Bi2GaNbO7 is characterized by a band gap of 2.75 eV. How wide is the band gap in K2Fe4O7? It's approximately 1.44 eV. CuFe2Ge2 has a band gap of 0 eV. It is a metal. For FeS, the band gap is about 0.1 eV. How wide is the band gap in Fe0.17ZrSe2? It's about 0.43 eV. YFe4P12 is a metallic conductor, and has no band gap. HoFe0.5Cr0.5O3 is a semiconductor whose band gap is 1.94 eV. The band gap of SmFe4P12 is 0 eV, as it is metallic. For LaFe4As12, the band gap is zero. The band gap in PrFeO3 amounts to approximately 1.99 eV.